Experimental results

YbZn2Sb2 (P-3m1) by measurement -> unit cell a = 4.445 Å, c = 7.427 Å